Reported measurements

H9C5N3O (P21/c, 298 K) was studied experimentally, and its unit cell equals 9.60 Å³ per atom.
As measured, Nb3Os (Pm-3n) is found to have a unit cell of a = 5.135 Å, 16.93 Å³ per atom.
As measured, Pr2Co2SiC (Immm, 296 K) is found to have a unit cell of a = 4.003 Å, b = 6.106 Å, c = 8.989 Å, 18.31 Å³ per atom.
As measured, BiFe0.9Cr0.1O3 (R3c, nanostructure) is found to have a unit cell of a = 5.54 Å, c = 13.876 Å.
As measured, Pd17Se15 (P-43m) is found to have a unit cell of a = 10.606 Å, 18.64 Å³ per atom.
As measured, CoP2H14C4N2O6 (C2/c, 293 K) is found to have a unit cell of 9.47 Å³ per atom.
C6H5O2N2Cl (Pc, 293 K) was studied experimentally, and its unit cell equals 11.31 Å³ per atom.
WSCl4 (P-1) was studied experimentally, and its unit cell equals c = 8.278 Å.
Sr2MnClO3 (P4/nmm) was studied experimentally, and its unit cell equals a = 3.845 Å, c = 14.771 Å, 15.60 Å³ per atom.
NdN (Fm-3m) was studied experimentally, and its unit cell equals a = 5.129 Å, 16.87 Å³ per atom.
As measured, Gd2Al6Si4Pt (R-3m, 293 K) is found to have a unit cell of a = 4.162 Å, c = 51.048 Å, 19.64 Å³ per atom.
NaTiSi2O6 (C2/c, 220 K) was studied experimentally, and its unit cell equals 10.93 Å³ per atom.
As measured, MnH8C3N2O6 (Pna21, 200 K) is found to have a unit cell of a = 8.95 Å, b = 7.821 Å, c = 11.719 Å, 10.25 Å³ per atom.
As measured, CsDyH2C2SO9 (P21/c, 273 K) is found to have a unit cell of 13.48 Å³ per atom.
La3InN (Pm-3m) was studied experimentally, and its unit cell equals a = 5.128 Å, 26.96 Å³ per atom.
As measured, Er2Ir2O7 (Fd-3m, powder, pyrochlore, 295 K) is found to have a unit cell of a = 10.166 Å.
As measured, TaCu3Se4 (P-43m, powder) is found to have a unit cell of a = 5.654 Å.
As measured, Y8H15C3ClO25 (P63, 296 K) is found to have a unit cell of a = 9.535 Å, c = 14.729 Å, 11.15 Å³ per atom.
As measured, YbH2 (Fm-3m) is found to have a unit cell of a = 5.26 Å, 12.13 Å³ per atom.
Pb0.5Sn0.5Te (Fm-3m, cubic rocksalt, 300 K) was studied experimentally, and its unit cell equals a = 6.392 Å.
MoC3OS2Cl7 (Pc) was studied experimentally, and its unit cell equals 23.39 Å³ per atom.
As measured, TbPO4 (I41/amd) is found to have a unit cell of a = 6.931 Å, c = 6.061 Å, 12.13 Å³ per atom.
CdSeO3 (Pnma, 298 K) was studied experimentally, and its unit cell equals a = 6.277 Å, b = 8.085 Å, c = 5.294 Å, 13.43 Å³ per atom.
As measured, MnZn3 (Pm-3m) is found to have a unit cell of a = 3.86 Å, 14.38 Å³ per atom.
Si3N4 (Fd-3m, powder, cubic spinel (gamma)) was studied experimentally, and its unit cell equals a = 7.738 Å.
Rb2Li5B7O14 (Ama2, 296 K) was studied experimentally, and its unit cell equals a = 20.376 Å, b = 13.511 Å, c = 4.39 Å, 10.79 Å³ per atom.
CaZn5 (P6/mmm) was studied experimentally, and its unit cell equals a = 5.405 Å, c = 4.183 Å.
As measured, Cs2TeBr6 (Fm-3m) is found to have a unit cell of a = 10.888 Å.
As measured, Ca5P3O12F (P63/m) is found to have a unit cell of a = 9.37 Å, c = 6.88 Å, 12.46 Å³ per atom.
As measured, MnBiSe2I (C2/m) is found to have a unit cell of a = 13.428 Å, b = 4.112 Å, c = 10.13 Å.
As measured, FeGe (P213, cubic B20) is found to have a unit cell of a = 4.7 Å.
As measured, Cu2NiSn (Fm-3m) is found to have a unit cell of a = 5.964 Å, 13.26 Å³ per atom.